Table 7. Energy gap of some solids
Material	E_g (eV)
BaPt2Sb2	0
Ba0.35Sr0.65Si2	1.15